Take the band gap of ZrTiO4 to be 3.65 eV.

Consider Sr2TiO3F2, which has a band gap of approximately 3.36 eV.

Co0.3333TiS2 is a metallic conductor, and has no band gap.

The accepted value for the band gap of Ti4O7 is about 0.25 eV.